Laboratory data

In the laboratory, Bi2ErO4Cu2Se2 (I4/mmm, powder, 295 K) shows a unit cell of a = 3.857 Å, c = 24.44 Å.